Values from experiment

- KO2 (Fm-3m): melting point (measured) 778 K
- CeSi (Pnma, polycrystal): melting point (measured) 1903 K
- BaMoO4 (I41/a): melting point (measured) 1753 K
- Yb2O3 (Ia-3): melting point (measured) 2708 K
- Sc (Im-3m): melting point (measured) 1812 K
- C6H3Cl2NO2 (P21/m): melting point (measured) 338 K
- Tl9SbTe6 (I4/mcm): melting point (measured) 790 K
- Pm2O3 (Im-3m): melting point (measured) 2592 K